Band-gap energy
- KB3P2S10: 3.49 eV
- CuBS2: 3.61 eV